BaSnS2
Forbidden gap: 2.4 eV

BaIn2O4
Forbidden gap: 2.8 eV

BaNbO(IO3)5
Forbidden gap: 3.64 eV

BaSF
Forbidden gap: 2.7 eV

BaSr2Sc2Cu2S2O5
Forbidden gap: 3.21 eV

BaGa2SnSe6
Forbidden gap: 1.95 eV

BaPtP
Forbidden gap: 0 eV

BaZrS3
Forbidden gap: 1.81 eV

BaMgF4
Forbidden gap: 9.5 eV

BaPrCuS3
Forbidden gap: 2.1 eV